Some typical values of the band gap are 3.0 eV for Cu0.11Li0.89GaO2, 2.75 eV for Bi₂Ga₄O₉, 3.5 eV for CsLi0.2W1.8O6, 4.0 eV for SrSn0.8Al0.2O3, 5.18 eV for NaMnPO₄ and 5.0 eV for Dy₂O₃.